Naphthalene is known to have a band gap of about 5.0 eV. Gd2CCl2 is a narrow-gap material. Its band gap is 0.39 eV. For copper(II) tetracyanonickelate, Eg = 2.7 eV. What is the band gap of Ti2SC? It has none, as it is a metal.